Q: What bulk modulus has been measured for EuMnO3 (Pnma, powder, orthorhombic perovskite, 300 K)?
A: 170 GPa.

Q: What bulk modulus has been measured for SrTiO3 (Pm-3m, cubic perovskite)?
A: 177 GPa.

Task: give the experimental result for W (Im-3m).
Answer: bulk modulus 323 GPa

Task: give the experimental result for AuI (P42/ncm, powder, 295 K).
Answer: bulk modulus 18.1 GPa